It takes 1.45 eV to lift an electron across the energy gap of Ba₂As₂Se₅. CaPd₂As₂ has no energy gap: it is a metal.